The forbidden gap of FeNiSb6 is about 0.16 eV. LaNi has a forbidden gap of 0 eV. It is a metal.